Reported measurements

Measurements on Li2CaGeO4 (I-42m) yield a unit cell of a = 5.141 Å, c = 6.595 Å.

Measurements on Pr2Mn2Se2O3 (I4/mmm, powder, 295 K) yield a unit cell of c = 18.695 Å.

Measurements on Sr8CaCu4Re3O24 (Pm-3m) yield a unit cell of a = 7.971 Å, 12.66 Å³ per atom.

Measurements on AmO2 (Fm-3m) yield a unit cell of a = 5.376 Å, 12.95 Å³ per atom.

By experiment, one obtains for YSe (Fm-3m) a unit cell of a = 5.711 Å.

Measurements on Fe2TeSe (P4/nmm) yield a unit cell of a = 3.803 Å.

By experiment, one obtains for Ba2NaCu3O6 (Fmmm) a unit cell of a = 8.423 Å, b = 11.442 Å, c = 14.406 Å, 14.46 Å³ per atom.

By experiment, one obtains for K2CoP4H12C2O14 (P-1, 100 K) a unit cell of 10.55 Å³ per atom.

Measurements on BaP4Au2 (Fddd, 293 K) yield a unit cell of a = 6.517 Å, b = 8.867 Å, c = 21.844 Å, 22.54 Å³ per atom.

By experiment, one obtains for H2C2N (Pna21, 235 K) a unit cell of a = 11.66 Å, b = 9.479 Å, c = 3.784 Å, 10.45 Å³ per atom.

Measurements on Nd3Pt4Ge6 (Pnma, polycrystal) yield a unit cell of a = 26.017 Å, b = 4.381 Å, c = 8.798 Å.

Measurements on LiCo0.8Al0.2O2 (R-3m) yield a unit cell of a = 2.812 Å, c = 14.095 Å.

Measurements on SmMnSbO (P4/nmm, ZrCuSiAs type, tetragonal, 300 K) yield a unit cell of a = 4.131 Å, c = 9.423 Å.

Measurements on CuH6C4O6 (P21/c, 290 K) yield a unit cell of 9.67 Å³ per atom.

Measurements on C6H4BCl3N2Se (C2/m) yield a unit cell of a = 15.302 Å, b = 7.259 Å, c = 10.037 Å.

Measurements on LaNi5Sn (P63/mmc) yield a unit cell of c = 19.944 Å.

Measurements on Na2Zn3Se4O12 (C2/c, 293 K) yield a unit cell of 14.16 Å³ per atom.

Measurements on Li2S (Fm-3m) yield a unit cell of a = 5.723 Å, 15.62 Å³ per atom.

Measurements on CdH9C5S3N2Cl (P-1, 293 K) yield a unit cell of 13.96 Å³ per atom.

Measurements on Ba7GeB3ClO13 (Pbam, 296 K) yield a unit cell of a = 7.416 Å, b = 20.353 Å, c = 11.123 Å, 16.79 Å³ per atom.

Measurements on Zr0.15Ta0.85C (Fm-3m) yield a unit cell of a = 4.488 Å.

By experiment, one obtains for PH6NO2 (Cmme, 173 K) a unit cell of a = 7.498 Å, b = 11.519 Å, c = 3.961 Å, 8.55 Å³ per atom.

By experiment, one obtains for Rb6NaU3Si4O20F (Pnnm, 296 K) a unit cell of a = 11.143 Å, b = 13.515 Å, c = 7.887 Å, 16.97 Å³ per atom.

By experiment, one obtains for C4S3N5 (P-1, 293 K) a unit cell of 14.26 Å³ per atom.

By experiment, one obtains for Li5Ti6FeO16 (P4332) a unit cell of a = 8.355 Å.

By experiment, one obtains for La3Cu3Sb4 (I-43d) a unit cell of a = 9.83 Å.

Measurements on ZnSiN2 (Pna21, film) yield a unit cell of c = 5.05 Å.

By experiment, one obtains for GaCuS2 (I-42d) a unit cell of a = 5.355 Å, c = 10.485 Å.

Measurements on H6C3N4O3 (C2/c) yield a unit cell of 8.67 Å³ per atom.

Measurements on NaRbCr2O7 (P21/c) yield a unit cell of a = 12.95 Å, b = 11.13 Å, c = 10.04 Å.

By experiment, one obtains for CeB2C2 (P4/mbm) a unit cell of a = 5.39 Å, c = 3.86 Å, 11.22 Å³ per atom.

Measurements on Mg0.7Co0.3Ta2O6 (P42/mnm, 300 K) yield a unit cell of a = 4.721 Å, c = 9.194 Å.